Another example is BiB2O4F, with a gap of 4.43 eV.

It takes 5.79 eV to lift an electron across the gap of RbZn2BBr2O3.

YB4 has a gap of 0 eV. It is a metal.

YOs3B2 is metallic, so its gap is 0 eV.

UB2C is a metallic conductor, and has no gap.

B2Ir3La is a metallic conductor, and has no gap.

Ni2B is a metal ($E_g$ = 0 eV).

The gap of Nb3B4 is 0 eV, as it is metallic.

The gap of BC2N is approximately 2.0 eV.

ScB2 is a metal, with no gap.